The energy gap is 4.15 eV for LiGaS₂ and 1.96 eV for Ga0.995B0.005Se.